Laboratory data

Q: What unit cell has been measured for KGeNO (Pca21)?
A: a = 5.74 Å, b = 8.05 Å, c = 5.22 Å.

Task: give the experimental result for Dy1.85La0.15Zr2O7 (Fd-3m, weakly ordered pyrochlore, 300 K).
Answer: unit cell a = 10.48 Å

Q: What unit cell has been measured for CsMgPH12O10 (F-43m, 295 K)?
A: a = 10.03 Å, 10.1 Å³ per atom.

Task: give the experimental result for UC10Br4N4O2 (C2/c, 293 K).
Answer: unit cell 25.7 Å³ per atom